NiPS3 and K10Zn4Ge4S17 have band gaps of 1.6 and 3.34 eV, respectively.

Ba2AlSbS5 ($E_g$ = 2.57 eV) is a semiconductor.

CuLa3GeS7 exhibits a band gap of 2.57 eV.